Ge5La has a band gap of 0 eV. It is a metal.

LaTaO2N is a semiconductor. Its band gap is about 1.9 eV.

La2Sb has a band gap of 0 eV. It is a metal.

LaS0.513Se0.487F is a semiconductor. Its band gap is around 2.35 eV.

The band gap of LaS1.86Se0.14 is 2.5 eV.

The band gap of lanthanum tungsten nitride (LaWN3) is 1.2 eV.